| Crystal | Band gap (eV) |
|---|---|
| AsSBr | 2.5 |
| calcium lanthanum sulphide (CaLa2S4) | 2.7 |
| Cs2Hg3S4 | 2.81 |
| Na2SrGeS4 | 3.8 |
| ZnS0.7O0.3 | 3.1 |
| CuIr2S4 | 0.15 |
| Ag2PbGeS4 | 1.68 |
| Li2In2GeS6 | 3.45 |
| bismuth(III) sulfide | 1.3 |
| KSrPS4 | 3.92 |